Another example is Ba2MnO2Ag1.86Se2, with a band gap of about 1.18 eV. Thulium orthovanadate is a wide-gap material with a band gap of 3.7 eV. How wide is the band gap in LaTaO2N? It's about 1.9 eV. For Ni(HO)2, the band gap is 3.5 eV. The band gap of sodium niobate (NaNbO3) is approximately 3.4 eV. Strontium stannate (SrSnO3) is characterized by a band gap of about 4.16 eV. Cupric tungstate (CuWO4) is known to have a band gap of 2.3 eV. Cu6Ge6O24H12 is characterized by a band gap of around 3.76 eV. The band gap of Bi2W2O9 (3.0 eV) is narrower than that of lanthanum stannate (4.5 eV).